Bandgap
- Eu(MgBi)2: 0.3 eV
- Cu2EuGeS4: 2.32 eV
- Eu2SiO4: 2.5 eV
- EuNi2P2: 0 eV
- EuC4O4: 2.64 eV
- CsEuAsS3: 2.0 eV